Some typical values of the bandgap are 0 eV for Nb3Al, 4.39 eV for CuAlCl4, 6.5 eV for SrAl2O4, 4.1 eV for BaAl2S4, 11.0 eV for AlF3, 0 eV for LaAl3Pd2, 0 eV for Ti2AlN, 2.61 eV for Cu1.1Al0.9Se1.9, 2.2 eV for Al5C3N and 2.57 eV for Ba2AlSbS5.